By experiment, one obtains for MnSiO3 (P-1, rhodonite (triclinic pyroxenoid), 298 K) a standard entropy of 100 J/(mol K). Measurements on BaSiO3 (P212121, 298 K) yield a standard entropy of 109.6 J/(mol K). By experiment, one obtains for Cr23C6 (Fm-3m, 298 K) a standard entropy of 609.6 J/(mol K). By experiment, one obtains for Gd (P63/mmc, 298.15 K) a standard entropy of 68.1 J/(mol K).